Some typical values of the band gap are 2.6 eV for NaAu(IO3)4, 0.49 eV for NaCu5S3, 0 eV for Pb3Na, 3.5 eV for Na2Ti6O13, 3.1 eV for Na2W4O13, 3.42 eV for Cs2NaBiCl6, 4.05 eV for Na3PS4, 1.73 eV for NaSbS2, 0.47 eV for NaSbTe2 and 1.27 eV for Na3In2P3.